Li2O2
Bandgap: 3.0 eV

MgTiO3
Bandgap: 3.7 eV

NiWO4
Bandgap: 2.97 eV

BiO2
Bandgap: 2.0 eV

NaSbO3
Bandgap: 3.6 eV

HoMnO3
Bandgap: 1.35 eV

PbSbO2Br
Bandgap: 2.67 eV

NaBiO3
Bandgap: 2.6 eV

LaBi2ClO4
Bandgap: 2.79 eV

Pb2.2Sn0.8O4
Bandgap: 2.5 eV